Take the band gap of stannous iodide (SnI2) to be about 2.4 eV. Tl2SnHgSe4 has a 1.26 eV band gap. The accepted value for the band gap of SnS1.76Se0.24 is about 1.95 eV. Take the band gap of Cs2SnGeBr6 to be about 1.9 eV. The valence and conduction bands of Ge0.914Sn0.086 are separated by 0.59 eV. It takes 0.95 eV to lift an electron across the band gap of NaSnP. SnB2O3F2's band gap is 5.1 eV. How wide is the band gap in Li2SnTeO6? It's around 4.0 eV. ZnSnP14 has a 1.6 eV band gap. Nb2Sn2O7 has a 2.3 eV band gap.